Ge0.914Sn0.086
Band gap: 0.59 eV

GeI2
Band gap: 2.59 eV

Ag2GeS3
Band gap: 1.98 eV

Ag0.5Ga0.5Ge0.5Se2
Band gap: 1.86 eV